Values from experiment

In the laboratory, Cu0.65Ga0.61Ge0.38S2 (I-42d) shows a unit cell of a = 5.32 Å, c = 10.17 Å.
According to lab measurements, Na0.976Mn0.987Fe0.032Al0.004Ti0.001Mg0.001Si1.987O6 (C2/c) has a unit cell of a = 9.5 Å, b = 8.61 Å, c = 5.36 Å.
In the laboratory, SrPdIn2 (Cmcm, powder) shows a unit cell of a = 4.54 Å, b = 10.8 Å, c = 7.9 Å.
According to lab measurements, Hg0.95Ba2CuO4.007 (P4/mmm, 150 K) has a unit cell of a = 3.88 Å, c = 9.5 Å.
According to lab measurements, K2Ge4O9 (P-3c1, 295 K) has a unit cell of a = 11.85 Å, c = 9.8 Å, 13.2 Å³ per atom.
According to lab measurements, Mn3Si (Fm-3m) has a unit cell of a = 5.71 Å, 11.7 Å³ per atom.
In the laboratory, ZnO (P63mc, film) shows a unit cell of a = 3.24 Å, c = 5.19 Å.
According to lab measurements, AuCl (I41/amd) has a unit cell of a = 6.73 Å, c = 8.67 Å.